The band gap of SnS0.8Se1.2 is approximately 1.53 eV.

Take the band gap of molybdenum(IV) selenide (MoSe₂) to be 1.1 eV.

Another example is PbSe0.5Te0.5, with a band gap of about 0.3 eV.

It takes 2.19 eV to lift an electron across the band gap of Ga0.8In1.2Se3.

Iron diselenide (FeSe₂) ($E_g$ = 0.9 eV) is a semiconductor.

MnSb₂Se₄ is a narrow-gap material whose band gap is 0.31 eV.